- Cr2CuSe4 (Fd-3m, powder, 5 K): Net magnetisation per Cr atom at 5 K and 7 T (not fully saturated) of CuCr2Se4 with 25% of the Cu replaced by Zn, against a saturated 2.20 muB per Cr without Zn: value (measured) 2.14 muB per Cr
- Cr2CuSe4 (Fd-3m, powder, 5 K): Net magnetisation per Cr atom at 5 K and 7 T (not fully saturated) of CuCr2Se4 with 50% of the Cu replaced by Zn, against a saturated 2.20 muB per Cr without Zn: value (measured) 2.14 muB per Cr